Experimental results

In the laboratory, ErVO4 (I41/amd) shows an elastic constant C66 of 18 GPa.
In the laboratory, WSi2 (I4/mmm) shows an elastic constant C66 of 218 GPa.
According to lab measurements, Zn (P63/mmc, 295 K) has an elastic constant C66 of 64 GPa.
In the laboratory, HgCl (I4/mmm) shows an elastic constant C66 of 13 GPa.